PtSi (Pnma, by electrical resistance, on a 100 nm film) | experimental | superconducting temperature 1 K
Nb4SiNi (P4/mcc) | experimental | superconducting temperature 7.7 K
Nb3Ir (Pm-3n) | experimental | superconducting temperature 1.7 K
Mo2GaC (P63/mmc, roughly) | experimental | superconducting temperature 4 K
LuOs2 (P63/mmc, from the heat capacity's jump, on a polycrystal) | experimental | superconducting temperature 3.5 K
URhGe (Pnma, roughly, by electrical resistivity, on a single crystal) | experimental | superconducting temperature 0.25 K
ScTc2 (P63/mmc) | experimental | superconducting temperature 11 K
NbN (Fm-3m) | experimental | superconducting temperature 17 K